With a band gap of 4.07 eV, Li2ZnGeS4 is a wide-gap material. The accepted value for the band gap of SrCdSiS4 is 3.61 eV. With a band gap of 1.07 eV, TiS3 is a semiconductor. E_g(RbBiS2) = 1.36 eV. The accepted value for the band gap of Cs2Ag2SnS4 is about 2.72 eV. LaS1.86Se0.14 has a 2.5 eV band gap. Another example is EuCu2SiS4, with a band gap of 2.36 eV. CuIr2S4 is a narrow-gap material whose band gap is 0.15 eV. What is the band gap of Na2SrGeS4? It is 3.8 eV. AgYSiS4 is a wide-gap material. Its band gap is 3.18 eV.